Measured properties

| formula | unit cell, experimental |
|---|---|
| Mn2F5 (C2/c, 173 K) | a = 8.708 Å, b = 6.147 Å, c = 7.782 Å |
| Zr2SeN2 (P63/mmc) | a = 3.64 Å, c = 13.164 Å |
| Sr2C2N3 (P63/mmc) | a = 10.379 Å, c = 6.633 Å, 22.10 Å³ per atom |
| Sc0.85V0.15N0.81O0.16 (Fm-3m, along c) | a = 4.484 Å |
| Hf4TaC4.7 (Fm-3m) | a = 4.594 Å |
| NaPdPS4 (I4/mcm) | a = 7.307 Å, c = 12.231 Å |
| In1.942Sn0.058O3 (Ia-3, doped, bixbyite) | a = 10.125 Å |
| Cs2P2H2O7 (C2/c) | 15.86 Å³ per atom |
| CuC6ON2H6I (P21/c, 173 K) | 12.84 Å³ per atom |
| Na5InTe4 (Pbcn) | a = 7.427 Å, b = 20.154 Å, c = 17.733 Å, 33.18 Å³ per atom |
| CdAgF4 (I4/mcm, powder) | c = 10.8 Å |
| Fe2CrAl (Fm-3m, powder) | a = 5.784 Å |
| Bi4Te3.168S2.832 (R-3m, 293 K) | c = 29.44 Å |
| GdCuSeO (P4/nmm) | c = 8.677 Å |
| Hf0.02Ti0.98Fe2Sn (Fm-3m, 88.12% dense, 295 K) | a = 6.066 Å |
| Fe2PdPt (P4/mmm, 12 nm) | c = 3.694 Å |